It takes about 1.38 eV to lift an electron across the band gap of Cu2CdSnS4.

Take the band gap of Cd0.2595Hg0.7405Te to be 0.16 eV.

With a band gap of 2.02 eV, CdP2 is a semiconductor.

Cs2CdSn3Se8 exhibits a band gap of 2.16 eV.